Cu3Al2
Bandgap: 0 eV

PrCu2Si2
Bandgap: 0 eV

Cu2S (chalcocite)
Bandgap: 1.2 eV

Cu3N
Bandgap: 1.75 eV

CuGaSe0.75Te1.25
Bandgap: 1.44 eV

Cs5Cu3Cl6I2
Bandgap: 3.74 eV